| Material | $E_g$ (eV) |
|---|---|
| Cs2Sn0.25Ti0.75Br6 | 1.81 |
| CsHgBr₃ | 3.0 |
| SbSBr | 2.22 |
| Cs₄PbBr₆ | 3.9 |